E_g(Cd(SbO₃)₂) = 3.48 eV. Sm₂Mn₃Sb₄S₁₂ has a band gap of approximately 1.5 eV.